[experimental] Fe2Sn (P63/mmc): unit cell = a = 4.224 Å, c = 5.222 Å, 13.45 Å³ per atom
[experimental] ZnH16C6S2N4Cl2 (C2/c, 150 K): unit cell = 11.18 Å³ per atom